Take the bandgap of LuI3 to be around 4.2 eV. The bandgap of LuRuB2 is 0 eV, as it is metallic. Lu2C3 is a metal (E_g = 0 eV). For Al2Lu, the bandgap is zero. Lu has no bandgap: it is a metal. ZnLu2S4 is known to have a bandgap of 3.7 eV.